{"formula": "SnTe (Fm-3m): Decrease of the primitive cell's rhombohedral angle from the cubic 60 degrees when rocksalt SnTe changes to R3m, in the low-temperature limit (positive means a smaller angle, 59.878 degrees)", "source": "experimental", "value [degree]": 0.122}
{"formula": "MnBiO3 (C2/c): Approximate change of the monoclinic angle beta of BiMnO3 at the onset of ferromagnetic order near 100 K (negative means beta decreases); no anomaly was resolved in a, b, c or the Mn-O bond lengths", "source": "experimental", "value [degree]": -0.1}